VAl3
Band gap: 0 eV

Ni3V2O8
Band gap: 2.29 eV

ScV0.5P0.5O4
Band gap: 3.46 eV

V2O5
Band gap: 2.24 eV

Ti0.9532V0.0468O2
Band gap: 3.12 eV

DyVO4
Band gap: 3.72 eV